Experimental results

BaNi2As2 (I4/mmm, roughly, in the basal plane, from the sum rule up to 7,500 cm⁻¹, at 300 K, by optical reflectance, on a single crystal) was studied experimentally, and its plasma energy equals 4.3 eV.